Cs2Au2Br6 is a semiconductor whose band gap is 1.6 eV. For CsBa2SnS4Cl, $E_g$ = 2.6 eV. The accepted value for the band gap of Cs2BiAgCl6 is around 2.77 eV. It takes 2.54 eV to lift an electron across the band gap of CsHgYSe3. Consider Cs1.96K0.04AgBiBr6, which has a band gap of about 1.75 eV. The band gap of Cs2SnI5.28Cl0.72 (1.38 eV) is narrower than that of CsHfCuS3 (1.7 eV). How wide is the band gap in CsZnGdTe3? It's 2.12 eV. CsHgSbSe3 ($E_g$ = 1.65 eV) is a semiconductor. $E_g$(CsPbBr1.8Cl1.2) = 2.53 eV.